HgSb4S8 is known to have a bandgap of 1.68 eV. The valence and conduction bands of CuSbPbS1.5Se1.5 are separated by about 1.06 eV. The valence and conduction bands of K6Sb12O18(SbS3)2 are separated by approximately 2.25 eV. The bandgap of Pb9Sb8S21 is 1.5 eV.